RbPb2Cl5 possesses a band gap of 4.83 eV. CsPbBr2.7Cl0.3 (Eg = 2.36 eV) is a semiconductor.